The valence and conduction bands of CsSnCl3 are separated by 2.8 eV. The conduction band of CsZnYSe3 lies 2.41 eV above its valence band. Consider Cs3Bi1.2Sb0.8Br9, which has a band gap of 2.47 eV. Cs2O (Eg = 2.0 eV) is a semiconductor.